Zr5Sn3 is a metal, with no band gap. How wide is the band gap in tin selenide (SnSe)? It's approximately 0.9 eV.